Table 1. Band gap of some solids
Material	E_g (eV)
Ca0.95Mn0.05MoO4	3.76
Ca3Cu2O4Cl2	1.4
Ca12Al14O33	7.0
Ca2Sb2O2S3	2.36
CaNi2As2	0
CaTa2O6	4.0
CsCa2Nb3O10	3.65
Ca2P2O7	8.3
CaAl2S4	4.63
CaGa2S4	4.2